| Crystal | Band gap (eV) |
|---|---|
| CsSbS₆ | 2.25 |
| ScTlS₂ | 1.51 |
| calcium gallium sulfide | 4.2 |
| CsBaAsS₄ | 2.91 |